In₂FeS₄
Bandgap: 1.38 eV

CuGaSSe
Bandgap: 2.08 eV

Tl₂Sn(AsS₃)₂
Bandgap: 1.68 eV

Ag₂GeS₃
Bandgap: 1.98 eV

CuGaS₂
Bandgap: 2.43 eV

HfS1.6Se0.4
Bandgap: 1.73 eV

EuZrS₃
Bandgap: 1.09 eV

K₂Sn₂S₅
Bandgap: 2.36 eV

HgGaInS₄
Bandgap: 2.41 eV

Na₂Ga₂SnS₆
Bandgap: 2.29 eV